Ti (P6/mmm): Temperature slope b of the linear fit alpha_V = a + b*T (T in K, a = 6.5e-6 1/K) to the volumetric thermal expansion coefficient of omega-Ti held at 8.1 GPa; uncertainty 0.6e-8 1/K^2; positive means the coefficient rises on heating | experimental | value 2.8 1e-8 1/K^2